Dimercury diiodide (HgI) is a semiconductor with a forbidden gap of about 2.37 eV. The conduction band of Bi₄O₅I₂ lies approximately 2.18 eV above its valence band.